Another example is magnesium molybdate, with a band gap of around 4.97 eV.

How wide is the band gap in Cu2PHO5? It's 3.2 eV.